| Compound | E_g (eV) |
|---|---|
| AgInSnSe4 | 0.94 |
| AgLu | 0 |
| Cs1.96K0.04AgBiBr6 | 1.75 |
| CsAgCl2 | 4.17 |
| Ag3AsO4 | 1.55 |
| Ag2S (monoclinic) | 1.0 |
| CsAgSe4 | 1.63 |
| Ag1.5Cu1.5PS4 | 2.37 |
| UAgCu4 | 0 |
| AgTh2 | 0 |